Values from experiment

## C2H8N2 (P21/c, 296 K): Lattice constant c of 1,2-diaminoethane phase I-alpha (P21/c, Z=2, the form that also freezes at ambient pressure) under 0.15 GPa at 296 K
Measured results
value: 5.528 A

## Bi2Te2S (R-3m, polycrystal): In-plane lattice constant of the sqrt7 x sqrt7 supercell (sqrt7 times the simple cell's a) of iodine-doped tetradymite Bi2(Te1.857S1.142)1-xIx at nominal x = 0.01, against 11.2198 A undoped
Measured results
value: 11.221 A

## SbSI (Pnma): (200) interplanar spacing (half the 8.5 A axis, across the chains) of SbSI with a quarter of its S (not I) replaced by Se, up from 4.259 A in undoped SbSI
Measured results
value: 4.279 A

## LiNbO3 (R3c): Hexagonal lattice constant a of LiNbO3 grown from a congruent melt with 0.0034 wt% B in the charge (only 8-9e-5 wt% B enters the crystal); smaller than the 5.1483 A of undoped congruent LiNbO3, which the authors ascribe to a higher Li/Nb ratio, not to B on Li sites
Measured results
value: 5.1476 A

## Ba2BiSbO6 (R-3, powder, 295 K): Edge of the primitive rhombohedral R-3 cell (rhombohedral axes, not hexagonal) at room temperature with half of the Ba replaced by Sr (BaSrBiSbO6); it shrinks from 6.0351 A in undoped Ba2BiSbO6
Measured results
value: 5.9809 A

## Sr3Ti2O7 (I4/mmm, powder): Site-averaged equatorial (in-plane) (Ti,Fe)-O bond length with one Ti in 4 replaced by Fe; 1.949 A in undoped Sr3Ti2O7
Measured results
value: 1.95 A

## WO3 (P21/c): Measured lattice constant c (one octahedron high) of the tetragonal P4/nmm phase of WO3, at high temperature (the phase exists above about 900 degC)
Measured results
value: 3.92 A

## MgB2 (P6/mmm, powder, 298 K): Period along c (one MgB2 slab plus one AlB2 slab) of the (0001) MgB2/AlB2 superlattice with one Mg plane alternating with one Al plane (n = 1, ordered MgAlB4), at 298 K
Measured results
value: 6.7241 A

## SiO2 (P41212): Lattice constant a of alpha-cristobalite at 1.05 GPa hydrostatic pressure, shortened from 4.9717 A at ambient pressure
Measured results
value: 4.8757 A

## ZnS (F-43m, film): Nearest-neighbour Se-Zn bond length around Se on the S site in zinc-blende ZnS0.36Se0.64 (uncertainty 0.01 A; 2.45 A in pure ZnSe in the same study)
Measured results
value: 2.44 A

## Bi2Te2S (R-3m, polycrystal): In-plane lattice constant of the sqrt7 x sqrt7 supercell (sqrt7 times the simple cell's a) of iodine-doped tetradymite Bi2(Te1.857S1.142)1-xIx at nominal x = 0.005, against 11.2198 A undoped
Measured results
value: 11.217 A

## TiN (Fm-3m, film): Bowing parameter b of the relaxed cubic lattice constant of Ti1-xMgxN, in a = (1-x)*a(TiN) + x*a(MgN) - b*x*(1-x), fitted to measurements for x = 0 to 0.49 with a(TiN) = 4.239 A and an extrapolated a(MgN) = 4.345 A; positive b means that the lattice expands with Mg less than Vegard's line predicts
Measured results
value: 0.113 A

## Hf(MnSn)6 (P6/mmm, powder, 300 K): Lattice constant a (the value itself, not a change) at 300 K in the collinear antiferromagnetic state, with Mn planes stacked + + - - along c
Measured results
value: 5.449 A

## AlHO2 (Pmn21, 295 K): Lattice constant normal to the n glide (b in both P21nm and standard Pmn21) at 7.85 GPa, down from 4.2259 A at ambient pressure
Measured results
value: 4.1371 A

## InN (P63mc, film): Mean Ga-N nearest-neighbour bond length with 76% of the In in InN replaced by Ga (uncertainty 0.02 A; the In-N bond of pure InN is 2.15 A)
Measured results
value: 1.95 A

## TiZnO3 (R-3, powder): Shorter of the two (Zn,Mg)-O bond lengths, averaged over Zn and Mg on the shared site, in ilmenite ZnTiO3 with 70% of the Zn replaced by Mg (absolute length; 2.053 A at 20% Mg)
Measured results
value: 2.026 A

## ZrGe2 (Cmcm, film): Mean second-shell Zr-Zr distance (+/-0.02 A) in C49 Zr(Ge1-xSix)2 with all the Ge replaced by Si (x = 1, the ZrSi2 end member)
Measured results
value: 3.67 A

## ZrO2 (Fm-3m, powder): Lattice constant of cubic (fluorite) zirconia with 3 mol% Y2O3, compressed to 29.9 GPa in neon at room temperature; the sample is tetragonal at ambient pressure and cubic from about 28 GPa
Measured results
value: 4.925 A

## SrTiO3 (Pm-3m): Cr-O nearest-neighbour bond length of Cr3+ on the Ti site, with a full oxygen octahedron, in SrTiO3 doped with 0.2 mol% Cr
Measured results
value: 1.95 A

## Ca2N (R-3m, powder, 295 K): Lattice constant c (hexagonal axes, three layers per cell) of layered R-3m Ca2N compressed to 0.8 GPa at room temperature (the value itself, not a change)
Measured results
value: 18.76 A

## CdP2 (P43212): Lattice constant c (along the phosphorus chains) of the orthorhombic Pna21 polymorph (alpha-CdP2, four formula units per cell), the value itself and not a change from the tetragonal form
Measured results
value: 5.171 A

## Se (R-3m, powder, 295 K): Lattice constant c (hexagonal axes) of beta-Po-type Se at a pressure of 125 GPa
Measured results
value: 2.776 A

## InN (P63mc, film): Ga-N nearest-neighbour bond length (uncertainty 0.02 A) in wurtzite InN with 22.2% of the In replaced by Ga; shorter than the In-N bond of 2.15 A measured in pure InN
Measured results
value: 1.98 A

## Sb (R-3m, powder, 295 K): Nearest-neighbour Sb-Sb distance (three bonds within a layer) under a hydrostatic pressure of 2.22 GPa; the value itself, not a change
Measured results
value: 2.895 A

## FePt (P4/mmm, polycrystal, 295 K): Lattice constant a of L10 FePt (four-atom fcc-like cell, sqrt(2) times the primitive a) under a pressure of 11.8 GPa at room temperature, down from 3.8563 A at 0.1 GPa
Measured results
value: 3.79 A

## BeO (P63mc): Lattice constant a of wurtzite BeO under a hydrostatic pressure of 2.2 GPa (the absolute value, not the change)
Measured results
value: 2.6883 A

## TiC (Fm-3m): Radial displacement of the six Ti atoms around a carbon vacancy in TiC (positive is away from the vacancy), from a model of the EXAFS damping in carbon-deficient TiCx
Measured results
value: 0.07 A

## BiI (C2/m, 310 K): Lattice constant c of beta-Bi4I4 (C2/m, one layer per cell, monoclinic angle 107.96 deg) at 310 K; about half the 19.976 A of alpha-Bi4I4 (C2/m, two layers per cell, 92.93 deg) at 300 K
Measured results
value: 10.494 A

## SnO2 (Pa-3, powder): Cubic lattice constant a of pyrite-type (Pa-3) SnO2 held at 28.8 GPa and room temperature (absolute value; it falls as pressure rises)
Measured results
value: 4.9052 A

## Mo3S4 (R-3): Rhombohedral cell edge (the value itself, not a change) of Mo6S4.4Se3.6, which is Mo6S8 with 45% of its S replaced by Se; R-3 in rhombohedral axes, angle 91.92 degrees
Measured results
value: 6.521 A

## NaFeF3 (Cmcm, along a): Lattice constant a of post-perovskite (Cmcm) NaFeF3 under a hydrostatic pressure of 12.0 GPa, measured on decompression; it is shorter than the 3.13774 A quoted for ambient pressure
Measured results
value: 2.9731 A

## LaB6 (Pm-3m, 300 K): Cubic lattice constant under 13.1 GPa of pressure, down from 4.1581 A at ambient pressure
Measured results
value: 4.0683 A